K2V3O8
Band gap: 0.5 eV

LaVO4
Band gap: 3.5 eV

Ba2NiWO6
Band gap: 3.2 eV

Gd2FeSbO7
Band gap: 2.15 eV

Sr2GaNbO6
Band gap: 3.8 eV

Be0.6Zn0.4O
Band gap: 5.01 eV

CaMnGe2O6
Band gap: 3.44 eV

Cd2Ta2O7
Band gap: 3.35 eV

Ag2CO3
Band gap: 2.5 eV

LiBO2
Band gap: 7.56 eV